IrMo₃ has no bandgap: it is a metal. Ni₄Mo has a bandgap of 0 eV. It is a metal. The bandgap of Mo₆S₈ is 0 eV, as it is metallic. Consider CdMoTeO₆, which has a bandgap of about 3.59 eV. Tb₂Mo₃Si₄ is metallic, so its bandgap is 0 eV. The conduction band of Sr₂MgMoO₆ lies approximately 2.7 eV above its valence band. Fe₂Mo₃O₈ is a semiconductor. Its bandgap is 1.0 eV. The bandgap of MoN is 0 eV, as it is metallic. It takes 3.39 eV to lift an electron across the bandgap of MoH₂Te₂O₈. The bandgap of Mo₂Re is 0 eV, as it is metallic.